Some typical values of the band gap are 1.4 eV for NaZrCuS₃ and 0 eV for Cu₄Al₃.